CsPb2Cl1.77Br3.23 is a wide-gap material with a forbidden gap of about 3.91 eV. What is the forbidden gap of LaPb3? It has none, as it is a metal. Pb0.94Sn0.06Se0.94Te0.06's forbidden gap is 0.16 eV. The forbidden gap in PbBi2Te4 amounts to 0.2 eV. The valence and conduction bands of PbTe0.65Se0.35 are separated by around 0.3 eV. Bi2Pb is a metal (E_g = 0 eV).